EuErCuS3 exhibits a bandgap of about 1.93 eV.

Cu1.1Al0.9Se1.9 is characterized by a bandgap of 2.61 eV.

The conduction band of Cu3BiS3 lies about 1.2 eV above its valence band.

Another example is CuInSnSe4, with a bandgap of 0.71 eV.